Table 1. Bandgap of some solids
Material	$E_g$ (eV)
ZnSe	2.7
ZrSe₂	1.2
CsAgSe₄	1.63
Eu₃Ag₂Ge₂Se₈	2.0
Na0.35K0.65AsSe2	2.01
Cs₂HgSe₂	2.9